Bandgap
- Ba2LaBiO6: 1.6 eV
- Sr0.98Ba0.02SnO3: 3.97 eV
- BaLa2ZnO5: 4.7 eV
- Ba3FeS4Cl: 1.65 eV
- Ba2ZnS3: 3.18 eV
- Ba2BiInS5: 1.55 eV
- BaGa2SnSe6: 1.95 eV
- BaYSi4N7: 4.9 eV
- Ba3Zn6(TeO6)(Si2O7)2: 4.4 eV
- BaTiS3: 0.3 eV